| Crystal | $E_g$ (eV) |
|---|---|
| hafnium metal | 0 |
| Hf2Ge | 0 |